Going from tetraindium triselenide (In₄Se₃) to Rb₂Ag₂GeSe₄, the band gap rises from 0.65 eV to 1.83 eV. For In0.4Ga1.6HgSe4, $E_g$ = 1.99 eV. The conduction band of NaAsSe₂ lies 1.87 eV above its valence band. BaHgSnSe₄ has a wider band gap (1.98 eV) than Ba₄SiSb₂Se₁₁ (1.43 eV). The accepted value for the band gap of Ga0.997B0.003Se is around 1.96 eV. Take the band gap of SnS1.88Se0.12 to be 2.01 eV. $E_g$(Zn₅CdSe₆) = 2.43 eV. How wide is the band gap in Cs₅P₅Se₁₂? It's about 2.17 eV.